Take the band gap of Li0.95Zn0.05Ge1.95Ga0.05N3 to be approximately 3.81 eV.

It takes 2.05 eV to lift an electron across the band gap of GaSe.

For Mo8Ga41, the band gap is zero.

The valence and conduction bands of CuAlGaO4 are separated by 1.87 eV.